Measured properties

When SiO2 (P3221, at 303 K, by resonant ultrasound spectroscopy, on single crystals) is measured, the elastic constant C44 is 58 GPa. When K2SeBr6 (Fm-3m) is measured, the elastic constant C44 is 9.3 GPa. When Zn (P63/mmc, 300 K) is measured, the elastic constant C44 is 39 GPa. When Y2O3 (Ia-3, 295 K) is measured, the elastic constant C44 is 75 GPa.